GeH11C4NO4 (P21/c) by measurement -> unit cell 8.4 Å³ per atom
K2H3CO4F (P21/m, 173 K) by measurement -> unit cell a = 5.42 Å, b = 7.16 Å, c = 7.45 Å
H4C5NClO (Fdd2, 298 K) by measurement -> unit cell a = 23.07 Å, b = 25.23 Å, c = 3.84 Å, 11.6 Å³ per atom
ZnCr2S4 (I41/amd, powder, tetragonally distorted spinel, 9 K) by measurement -> unit cell a = 7.06 Å, c = 9.97 Å
As2Pd (Pa-3) by measurement -> unit cell a = 5.98 Å, 17.8 Å³ per atom
CuIn0.9Mn0.1Se2 (I-42d) by measurement -> unit cell a = 5.79 Å, c = 11.63 Å
Tl2Te3 (Cc) by measurement -> unit cell 32.9 Å³ per atom
Ir0.58Rh0.36Se2 (Pa-3, pyrite, cation deficient) by measurement -> unit cell a = 6 Å
NaPH7O6 (C2/c) by measurement -> unit cell 9.4 Å³ per atom
Gd2Zr2O7 (Fd-3m, ceramic, cubic pyrochlore) by measurement -> unit cell a = 10.52 Å
NiH14SO11 (P212121) by measurement -> unit cell a = 6.81 Å, b = 11.86 Å, c = 12.08 Å, 9.0 Å³ per atom
Cu6.1Sn0.93Fe0.23Mo0.99S7.72 (F-43m) by measurement -> unit cell a = 10.82 Å
CrNiF6 (R-3c) by measurement -> unit cell a = 4.97 Å, c = 13.26 Å
GdRh3C (Pm-3m, powder, cubic perovskite, 300 K) by measurement -> unit cell a = 4.14 Å
MgNH6PO5 (Pmn21, powder, orthorhombic dittmarite, MgNH4PO4.H2O, 291 K) by measurement -> unit cell a = 5.62 Å, b = 8.74 Å, c = 4.78 Å
La0.5Pb0.5MnO3 (R-3c) by measurement -> unit cell a = 5.48 Å, c = 13.38 Å
Zr0.981Hf0.019S0.97Se1.03 (P-3m1) by measurement -> unit cell a = 3.71 Å
CuH4C3IN (P21/c, 293 K) by measurement -> unit cell 12.8 Å³ per atom
K3Al4P2O8F9 (P21/m, 293 K) by measurement -> unit cell 12.5 Å³ per atom
Cr3(PO4)2 (P212121, powder, alpha, orthorhombic, 300 K) by measurement -> unit cell a = 8.48 Å, b = 10.33 Å, c = 14.21 Å
CsGaSe2 (C2/c, powder, 295 K) by measurement -> unit cell a = 7.65 Å, b = 12.55 Å, c = 6.17 Å
LaNb0.9Sb0.1O4 (C2/c, 293 K) by measurement -> unit cell c = 5.22 Å
NdTe2 (P4/nmm) by measurement -> unit cell a = 4.41 Å, c = 9.03 Å, 29.3 Å³ per atom
V2CuO6 (P-1) by measurement -> unit cell a = 3.54 Å